AgSb0.3Bi2.7S5
Band gap: 0.6 eV

Mn(SbO2)2
Band gap: 2.65 eV

gold diantimonide (AuSb2)
Band gap: 0 eV

platinum diantimonide (PtSb2)
Band gap: 0.1 eV

Ca2GdSbO6
Band gap: 4.7 eV

LaSbSe2O
Band gap: 1.0 eV